FeCr2O4 is a semiconductor. Its band gap is 2.5 eV. The accepted value for the band gap of Ga1.2In0.8O3 is 3.82 eV.